SiHO0.14 is a semiconductor whose energy gap is 2.47 eV.

The energy gap in EuH₂ amounts to approximately 1.85 eV.

C₁₄H₁₄N₂O₂ has a wider energy gap (2.5 eV) than C₂₆H₁₆ (1.4 eV).

BiB₂O₄(OH) has an energy gap of 4.28 eV.

C₄H₁₉Cs₁₉Hg₇N₄Se₁₉'s energy gap is 2.1 eV.